Nb0.78Ta0.22CuO3
Bandgap: 1.97 eV

NbN
Bandgap: 0 eV

Nb3B2
Bandgap: 0 eV

NbO2F
Bandgap: 3.2 eV

Bi2GaNbO7
Bandgap: 2.75 eV

Nb2Sn2O7
Bandgap: 2.3 eV